Bi4O7
Band gap: 1.82 eV

Bi0.3Sb1.7Te3
Band gap: 0.2 eV

Mg3Sb1.5Bi0.5
Band gap: 0.28 eV

AgBiSe2
Band gap: 0.6 eV

Cs2BiAgCl6
Band gap: 2.77 eV

LiMgBi
Band gap: 0.4 eV

TlBiP2S6
Band gap: 1.81 eV

Bi0.6Sb1.4Te3
Band gap: 0.18 eV

Bi2Mo2O9
Band gap: 3.1 eV

YPdBi
Band gap: 0.1 eV